Band gap
- CdSnSCl2: 2.87 eV
- SnB2O3F2: 5.1 eV